Laboratory data

C4H20Cl6Ir2O6 (P-1, 100 K) | measured | unit cell a = 7.144 Å, b = 7.488 Å, c = 8.636 Å
Bi1.75Sb0.25Te1.85Se1.15 (R-3m) | measured | unit cell a = 4.26 Å, c = 29.84 Å